Measurements on K5AuI2O2 (Pbam) yield a unit cell of a = 7.204 Å, b = 14.027 Å, c = 5.511 Å, 27.84 Å³ per atom.